ZrMo₂ is metallic, so its band gap is 0 eV.

For CdMoTeO₆, the band gap is 3.59 eV.

La₂Mo₃O₁₂ ($E_g$ = 3.6 eV) is a wide-gap material.

With a band gap of 4.43 eV, BaMoO₄ is a wide-gap material.

NaEr(MoO₄)₂'s band gap is 3.69 eV.

CsLiMoO₄ is a wide-gap material. Its band gap is 4.2 eV.

AlMo₃ is a metal ($E_g$ = 0 eV).

YMo₆S₈ has a band gap of 0 eV. It is a metal.

The valence and conduction bands of CsMoO₃(IO₃) are separated by 3.1 eV.

It takes 4.25 eV to lift an electron across the band gap of Pb₂MoO₅.